Cu2ZnSn0.3Ge0.7S4
Energy gap: 1.98 eV

Sr2MnGe2OS6
Energy gap: 3.2 eV

K4GeP4S12
Energy gap: 3.0 eV

germanium selenide
Energy gap: 1.16 eV